Experimental results

formula	value (measured) [%]
Na2Mg(CO3)2 (R-3): Shortening of the hexagonal c axis between ambient pressure and 6 GPa of hydrostatic pressure at room temperature (positive means shorter)	3.8
PbS (Fm-3m, 80 K): Approximate share of trace Sb atoms (at most 1e17 per cm3) that sit on S sites rather than Pb sites in Pb-rich n-type PbS (at least 5e19 electrons per cm3), taken as the relative area of the anion-site line in the 119Sb emission Mössbauer spectrum	80
RbBr (Fm-3m, powder): Volume decrease of RbBr at the pressure-induced NaCl-type to CsCl-type transition near 4.5 kbar, as a percentage of the NaCl-type volume at the transition (positive means it shrinks)	13.4
GeTe (R3m, 625 K): Softening of the mainly shear elastic constants of rhombohedral (R3m) GeTe relative to the cubic rocksalt phase extrapolated from high temperature, at the transition point near 625 K (approximate; positive means the rhombohedral phase is softer)	45
NbAs (I41md, powder, 295 K): Relative decrease of the unit-cell volume of tetragonal NbAs on compression from ambient pressure to 14.1 GPa at room temperature (positive means contraction; approximate)	5.5
V3S4 (C2/m, powder): Site preference of Fe in V3S4 with one third of the V replaced by Fe (FeV2S4): share of the cations in the half-vacant (ordered defect) layer that are Fe, where a random distribution would give 33%	76
SiC (F-43m, 3-layer polytype, powder): Approximate relative change of the cubic lattice constant a of 3C-SiC on heavy boron doping to a Hall hole concentration of about 1.91e21 cm-3 (positive is expansion): from 4.3575(3) A in the starting powder to 4.3618(4) A after sintering with boron, which the authors take to sit on the carbon site	0.1
Bi2Se3 (R-3m, surface, (0001) face, tetradymite, rhombohedral): change of top Se-Bi interlayer spacing d12 relative to bulk (synchrotron data)	1.8